composition	value (lab-measured) [mV]
C (P63/mmc, 5.3 K): Approximate position of the localized pi state around an isolated substitutional (graphitic) N atom in the surface layer of graphite, as the sample bias of its tunnelling peak; positive means an unoccupied state above the Fermi level (dilute limit)	500